KInSnS4
Energy gap: 2.3 eV

KZn2BO3Cl2
Energy gap: 6.39 eV

KBa2SnS4Cl
Energy gap: 2.3 eV

KInSn2S6
Energy gap: 2.17 eV

K0.3MoO3
Energy gap: 0.15 eV

Na2KSb
Energy gap: 1.0 eV